Band gap
- SnZrSe3: 1.07 eV
- SnSe: 0.9 eV
- SrHgSnS4: 2.72 eV
- CsSnBrCl2: 2.42 eV
- CaSnO3: 4.4 eV
- SnO2: 3.6 eV